Band gap
- Bi₂FeCrO₆: 1.5 eV
- CrBr₃: 1.48 eV
- Cr₃Os: 0 eV
- CrSi₂: 0.35 eV
- La₂CrO₆: 2.39 eV
- CrVO₄: 2.6 eV
- ErCrO₃: 3.28 eV
- YCrB₄: 0.2 eV
- NdCrO₃: 3.1 eV
- AgCrSe₂: 0.5 eV